The bandgap is 2.62 eV for Bi0.6Dy0.4VO4, 0 eV for V3B2, 0.62 eV for V3O5, 3.8 eV for LuVO4, 3.72 eV for NdVO4 (zircon) and 0.12 eV for V6O13.